Experimental results

[experimental] SrPbO3 (Pnma, powder, 14 K): unit cell = c = 5.836 Å